Reported measurements

EuYb2O4 (Pnma, powder) | lab-measured | unit cell c = 11.764 Å
ZrV2O7 (Pa-3, powder, 300 K) | lab-measured | unit cell a = 8.779 Å
CePdCd (P-62m) | lab-measured | unit cell c = 4.058 Å
VNbTa (Im-3m) | lab-measured | unit cell a = 3.227 Å